The accepted value for the band gap of Li2CdGeS4 is 3.15 eV.

The accepted value for the band gap of CuInGeSe4 is about 1.26 eV.

It takes 2.59 eV to lift an electron across the band gap of GeI2.

Take the band gap of Sr2CoGe2S6O to be about 2.77 eV.

ZrGe has no band gap: it is a metal.

What is the band gap of Pb0.6Ge0.4Se? It is 0.4 eV.

For Cu6Ge6O24H12, Eg = 3.76 eV.

Ge5La has no band gap: it is a metal.

SrMnGe2O6 possesses a band gap of about 3.39 eV.

Take the band gap of Sr1.31Pb0.69GeSe4 to be 1.65 eV.